The band gap is 1.5 eV for Ag0.65Bi0.45I2, 3.4 eV for AgIO₃, 2.08 eV for Ag₂SrSiS₄ and 0.87 eV for AgBiO₃.